Another example is Pb4SeBr6, with a band gap of 1.6 eV.

For Zn4B6O12Se, E_g = 4.42 eV.

For Nb2Se3, the band gap is zero.

Zinc aluminum selenide has a 3.5 eV band gap.